Experimental results

Zn13Fe (C2/m) by measurement -> Vickers hardness 2.04 GPa
TaB2 (P6/mmm) by measurement -> Vickers hardness 22.6 GPa